Reported measurements

- Sr(AlSi)2 (P-3m1, powder, 300 K): Slope of the bulk modulus with hydrostatic pressure, dB/dP (uncertainty 1), from a Murnaghan fit of volume against pressure; positive means the crystal stiffens under compression: value (measured) 5 1
- MgO (Fm-3m): Photoelastic difference p11 - p12: inverse optical (electronic) permittivity along [100] minus that along [001], per unit of strain along [100] minus strain along [001], tension positive. Negative means the permittivity is higher along the more stretched axis: value (measured) -0.24 1